The band gap of GaP0.5As0.5 is 2.03 eV.

The band gap of CaRbFe4As4 is 0 eV, as it is metallic.

The band gap of FeAsSe is around 0.6 eV.

Take the band gap of cobalt diarsenide (CoAs2) to be 0.35 eV.

What is the band gap of LaRh2As2? It has none, as it is a metal.

Hg3AsS4Br's band gap is 2.43 eV.

As0.19P0.81 is known to have a band gap of 0.2 eV.

Argon has a band gap of approximately 14.2 eV.

What is the band gap of AlPtU? It has none, as it is a metal.

Ta4AlC3 is a metallic conductor, and has no band gap.